Take the bandgap of CsAgCdS2 to be around 2.42 eV. CsLaGeS4 has a 3.6 eV bandgap. The bandgap of Cs2PtBr6 (1.88 eV) is narrower than that of CsSnCl3 (2.8 eV). It takes approximately 2.1 eV to lift an electron across the bandgap of CsSnBr2.01Cl0.99. For Cs2NaBiCl6, the bandgap is 3.42 eV.